Energy gap
- BaCuSeF: 3.0 eV
- Dy₄O₄Se₃: 1.32 eV
- KPAuSe₃: 1.93 eV
- thallium gallium selenide (TlGaSe₂): 1.93 eV
- thallium monoselenide (TlSe): 0.74 eV
- CsCdYSe₃: 2.54 eV